The band gap is 3.0 eV in K₄GeP₄S₁₂, against 2.39 eV in KAgPSe₃.